composition, source, thermal conductivity [W/(m K)]
"SiC (P63mc, 6-layer polytype, along c, 300 K)", experimental, 320
"SiO2 (P3121, along c, 295 K)", experimental, 10.5
"LiY0.75Lu0.25F4 (I41/a, 300 K)", experimental, 4
"Tl3SbS3 (R3m, 300 K)", experimental, 0.42
"In0.53Ga0.47As (F-43m, 300 K)", experimental, 5
"Nb4SiTe4 (Pbam, polycrystal, 295 K)", experimental, 1.1
"SnBi1.2Sb0.8Te4 (R-3m, subtracted, 300 K)", experimental, 0.41
"AgGaTe2 (I-42d, polycrystal, 295 K)", experimental, 1.94
"Cu2ZnSnSe4 (I-4, 300 K)", experimental, 3.3
"GeSe (Pnma, polycrystal, 94% dense, 300 K)", experimental, 1.57
"Cd0.67Zn0.33Se (P63mc, 295 K)", experimental, 2.449
"Ca3TaGa3Si2O14 (P321, in the basal plane, 300 K)", experimental, 1.5
"BiSbSe3 (Pnma, 300 K)", experimental, 0.6
"KY(WO4)2 (C2/c, along b, 300 K)", experimental, 2.7
"Ca0.31Sr0.38Ba0.31F2 (Fm-3m, 300 K)", experimental, 1.66
"Pb0.5Sn0.5Te0.4Se0.6 (Fm-3m, subtracted, 295 K)", experimental, 0.53
"TiO2 (I41/amd, film, 345 nm, in the basal plane, 295 K)", experimental, 13.9
"BaSnO3 (Pm-3m, 300 K)", experimental, 13.2
"GaN (P63mc, 300 K)", experimental, 195
"Bi2Te3 (R-3m, in the basal plane, subtracted, 300 K)", experimental, 1.77
"Er2SiO5 (C2/c, polycrystal, 295 K)", experimental, 1.3
"In0.22Ga0.78N (P63mc, 110 nm, along c, 300 K)", experimental, 5.4
"Sn4Te4PbSe (Fm-3m, subtracted, 295 K)", experimental, 0.94
"SiO2 (P3121, in the basal plane, 295 K)", experimental, 6.2